Take the forbidden gap of CdGa₂O₄ to be about 3.5 eV.

For LiBi₄Nb₃O₁₄, the forbidden gap is 3.0 eV.